Ba₃LaNb₃O₁₂
Band gap: 4.07 eV

LaPtBN
Band gap: 0 eV

LaPb₃
Band gap: 0 eV

La₄FeSb₂S₁₀
Band gap: 1.0 eV

Ir₃La₇
Band gap: 0 eV

La₃Se₄
Band gap: 0 eV

LaScO₃
Band gap: 6.0 eV

LaCrGe₃
Band gap: 0 eV

La₃Sb₄Au₃
Band gap: 0.15 eV

LaPt₂B₂C
Band gap: 0 eV